SrLa4Ti4O15 (Eg = 3.82 eV) is a wide-gap material.

The accepted value for the bandgap of Sr2Mg(BO3)2 is 7.21 eV.